Rh7B3
Band gap: 0 eV

LuB2C2
Band gap: 0 eV

LuNiBC
Band gap: 0 eV

Re3B
Band gap: 0 eV

Ca2BN2Cl
Band gap: 3.99 eV

LB4
Band gap: 10.1 eV